Band gap
- CaRh2: 0 eV
- rhodium ditelluride (RhTe2): 0 eV
- LaRh3B: 0 eV
- NpRh2Sn: 0 eV
- CeRh2: 0 eV
- AgRhO2: 1.7 eV